Reported measurements

[experimental] SmPO4 (P21/c): unit cell = 11.76 Å³ per atom
[experimental] UPt3 (P63/mmc, hexagonal MgCd3-type): unit cell = a = 5.761 Å, c = 4.897 Å
[experimental] Cu2MnGeS4 (Pmn21, powder, 295 K): unit cell = a = 7.616 Å, b = 6.517 Å, c = 6.238 Å
[experimental] C8H4ClCuN2O (P-1, 291 K): unit cell = 10.80 Å³ per atom
[experimental] VAlNi2 (Fm-3m): unit cell = a = 5.803 Å
[experimental] CoH4Cl2O2 (C2/m, 298 K): unit cell = 12.24 Å³ per atom
[experimental] C3H3O4N5 (P-1, 153 K): unit cell = 10.20 Å³ per atom
[experimental] AlC2H6TeBr3 (Pbcm, 100 K): unit cell = a = 6.562 Å, b = 13.4 Å, c = 10.724 Å, 18.13 Å³ per atom
[experimental] Zr5Al4 (P63/mcm, powder, hexagonal Ti5Ga4-type, 300 K): unit cell = a = 8.431 Å, c = 5.775 Å
[experimental] CuH15C6N2Cl3O (Pnma, 298 K): unit cell = a = 15.818 Å, b = 9.095 Å, c = 7.85 Å, 10.08 Å³ per atom
[experimental] H8C2S2I3BrN4 (P21/c, 293 K): unit cell = 18.13 Å³ per atom
[experimental] C2H2O2N3 (P21/c, 294 K): unit cell = 10.19 Å³ per atom
[experimental] Pr2O3 (P-3m1, powder): unit cell = a = 3.85 Å, c = 6 Å
[experimental] CoFe2O4 (Fd-3m, powder, 298 K): unit cell = a = 8.389 Å
[experimental] MoTe2 (Pmn21, powder, Td orthorhombic, 3 K): unit cell = c = 13.843 Å
[experimental] K2PdC4N4 (P21/c): unit cell = 20.44 Å³ per atom
[experimental] DyZnSi (P6/mmm): unit cell = c = 3.944 Å
[experimental] Na6CoS4 (P63mc): unit cell = a = 8.909 Å, c = 6.878 Å, 21.49 Å³ per atom
[experimental] Pd3Bi2Se2 (C2/m, powder, 293 K): unit cell = a = 11.748 Å, b = 8.433 Å, c = 8.422 Å
[experimental] Mg5TiAl14HO28 (P-3m1): unit cell = a = 5.7 Å, c = 32.2 Å, 9.25 Å³ per atom
[experimental] BaEuZr2O6 (Imma, 300 K): unit cell = a = 5.876 Å, b = 8.283 Å, c = 5.884 Å
[experimental] RbInP2O7 (P21/c, 293 K): unit cell = 14.66 Å³ per atom
[experimental] Cs2TeBr6 (Fm-3m): unit cell = a = 10.873 Å, 35.71 Å³ per atom
[experimental] SnGeS3 (P21/c): unit cell = 24.47 Å³ per atom